E_g(ErV₂BiO₈) = 2.63 eV.

With a gap of 2.67 eV, calcium pyrovanadate (Ca₂V₂O₇) is a semiconductor.